C14H10 has a wider band gap (3.9 eV) than C26H16 (1.4 eV). SrC6 is a metal, with no band gap. Cerium dicarbide has a band gap of 0 eV. It is a metal.